Some typical values of the band gap are 3.9 eV for LiMgP0.83V0.17O4 and 0.9 eV for CuGe2P3.